Sr4Ta2O9 is a wide-gap material with a band gap of approximately 4.81 eV. The accepted value for the band gap of Ba5Ta4O15 is 3.9 eV. K3Ta3Si2O13 has a band gap of 4.1 eV. TaON (P21/c) is a semiconductor. Its band gap is about 2.4 eV. With a band gap of around 2.36 eV, BaTa2V2O11 is a semiconductor. CaTa2O6 possesses a band gap of 4.0 eV. Consider Ta0.5Hf0.5N0.5O1.5, which has a band gap of 2.27 eV. NiTa2 is a metallic conductor, and has no band gap. The accepted value for the band gap of KBa2Ta3O10 is 3.5 eV. TaAl is metallic, so its band gap is 0 eV.